LiGe₂N₃ ($E_g$ = 4.16 eV) is a wide-gap material.

Another example is Ca₅As₂(NH)₂, with a forbidden gap of 2.01 eV.

It takes approximately 5.25 eV to lift an electron across the forbidden gap of Ba₃Si₆O₁₂N₂.

Ti₄AlN₃ is metallic, so its forbidden gap is 0 eV.

V₃AsN has no forbidden gap: it is a metal.

Ni₃N is metallic, so its forbidden gap is 0 eV.

The valence and conduction bands of K₂HC₃N₃O₃ are separated by 4.94 eV.

CuSCN is a wide-gap material with a forbidden gap of around 3.5 eV.

With a forbidden gap of 2.5 eV, C₁₄H₁₄N₂O₂ is a semiconductor.

How wide is the forbidden gap in LaTaON₂? It's approximately 2.0 eV.